composition & method & unit cell \\
\hline
C4OS5 (Pc, 294 K) & experiment & a = 3.96 Å, b = 11.02 Å \\
AuSeClO3 (P-1) & experiment & 17.8 Å³ per atom \\
Pr2O2S (P-3m1, powder) & experiment & a = 3.97 Å \\
K2P2O5F2 (C2/c) & experiment & 15.6 Å³ per atom \\
C5H11CuNO6 (C2/c, alpha phase, monoclinic perovskite-like I2/a, I2/a setting, 295 K) & experiment & a = 8.83 Å, b = 8.71 Å, c = 11.41 Å \\
FeGe (P213, cubic B20, 290 K) & experiment & a = 4.7 Å \\
RbO3 (P21) & experiment & a = 4.36 Å, b = 5.95 Å, c = 5.49 Å \\
C4H5N3O2 (P1, 104.8 K) & experiment & a = 3.9 Å, b = 5.72 Å, c = 6.27 Å \\
K2MgCl4 (I4/mmm) & experiment & c = 15.58 Å \\
SrPdMg2 (Cmcm) & experiment & a = 4.36 Å \\
Cs2SiP2 (Ibam) & experiment & a = 7.46 Å, b = 14.13 Å, c = 6.2 Å, 32.7 Å³ per atom \\
MgCd3Se4O12 (P-1, 298 K) & experiment & 14.7 Å³ per atom \\